Measured properties

- Si (Fd-3m, 295 K): piezoresistance coefficient π11 (relative change of the resistivity along [100] per unit of tensile stress along [100]; positive means that it rises) of n-type silicon with 9e18 donors per cm3, at room temperature: value (measured) -710 1/TPa
- C2H10N2O5 (P21212): Linear compressibility along the b axis of ammonium oxalate monohydrate, K_b = -(1/b) db/dp, in its negative-compressibility regime above about 5.1 GPa of hydrostatic pressure (negative means that b lengthens as pressure rises): value (measured) -2.3 1/TPa
- Si (Fd-3m, 295 K): piezoresistance coefficient π11 (relative change of the resistivity along [100] per unit of tensile stress along [100]; positive means that it rises) of n-type silicon with 4e16 donors per cm3, at room temperature: value (measured) -840 1/TPa
- PdSe2 (Pbca, powder): Linear compressibility along the in-plane a axis, -(1/a) da/dP, fitted between 0 and 3.94 GPa of hydrostatic pressure (positive means contraction; uncertainty 0.12 per TPa): value (measured) 0.23 1/TPa